Gap
- WSe2: 1.2 eV
- Lu2EuSe4: 1.7 eV
- Sr3GeOSe4: 3.52 eV
- YbSe: 1.35 eV
- BeSe: 4.2 eV
- Ag2In2GeSe6: 1.55 eV